Table 2. Bandgap of some solids
Material	E_g (eV)
FeNbO4	2.05
LiNb0.55Ta0.45O3	3.97
NbS2Cl2	1.89
LaNbO4	4.35